E_g(Zn0.9Mn0.1Ga2Se4) = 2.34 eV. Dimanganese phosphide (Mn₂P) has a band gap of 0 eV. It is a metal. LaOMnAs is a semiconductor whose band gap is 1.07 eV. Ytterbium manganite (YbMnO₃) is a semiconductor whose band gap is approximately 1.35 eV.